The bandgap is 0 eV for U2SnRh2, 2.4 eV for TaIrSn, 2.17 eV for Na4SnSe4, 1.9 eV for BaMnSnS4, 0.49 eV for HfNiSn and 2.38 eV for Sr2SnS5.